Measured properties

## CrO2 (P42/mnm, powder, 5 K): Greatest magnetization per cation at 5 K in fields up to 50 kOe, not a saturation moment, with V replacing 30% of the Cr (seemingly antiferromagnetic, with hysteresis; undoped CrO2 saturates at 1.89 muB)
Experimental results
value: 0.34 muB per cation